Take the band gap of Ni0.5Zn0.5Fe2O4 to be 2.02 eV. LuFe₂O₄ has a 0.5 eV band gap. Consider ytterbium ferrite (YbFeO₃), which has a band gap of 2.1 eV. Na(FeSb₃)₄ is a metal, with no band gap. Consider Co0.6Zn0.4Fe2O4, which has a band gap of around 1.32 eV. For Fe₅Si₃, the band gap is zero. CrFeAs is metallic, so its band gap is 0 eV. Ba₃FeS₄Cl's band gap is 1.65 eV. SrFe₂P₂ is a metallic conductor, and has no band gap. LaFe₄P₁₂ is a metal (Eg = 0 eV).